U3Bi4Ni3 is characterized by a band gap of 0.1 eV.

UAl3Ni2 is a metal ($E_g$ = 0 eV).

UPt is a metal, with no band gap.

What is the band gap of MnU6? It has none, as it is a metal.